The valence and conduction bands of Tl4SiSe4 are separated by 1.7 eV. TaGe1.5Si0.5 has a band gap of 0 eV. It is a metal. For Cu2PbSiS4, the band gap is 1.69 eV. What is the band gap of VSi2? It has none, as it is a metal. For AgYSiS4, E_g = 3.18 eV. NbRuSi is a metallic conductor, and has no band gap. ReSi1.75 is a narrow-gap material. Its band gap is around 0.15 eV. YSi is a metal, with no band gap. E_g(Al2SiO5) = 9.4 eV. The band gap of UIrSi3 is 0 eV, as it is metallic.